Table 8. Gap of some solids
Material	Eg (eV)
Bi4Ge3O12	4.1
Rb2HC3N3O3	4.96
Nd2SO2	4.28
CsSc(SeO3)2	5.2
AgScO2	3.8
La3SnGa5O14	4.6